NbTe₄ is a metal (Eg = 0 eV). What is the band gap of Nb₂Be₁₇? It has none, as it is a metal. Eg(KNb₃O₈) = 3.7 eV. How wide is the band gap in Sr₂YNbO₆? It's around 3.9 eV.